| Material | Band gap (eV) |
|---|---|
| Na2ZnSe2 | 2.9 |
| Li2BaGeSe4 | 2.4 |
| BeSe | 4.2 |
| SnS0.4Se1.6 | 1.41 |